| Compound | Eg (eV) |
|---|---|
| Cu1.10Ga1.09Ge0.91S4 | 2.49 |
| RuGa2 | 0.42 |
| CuGa0.75In0.25Se2 | 1.46 |
| In0.821Ga0.179As | 0.54 |
| ThGa4Co | 0 |
| LiGaGe2Se6 | 2.64 |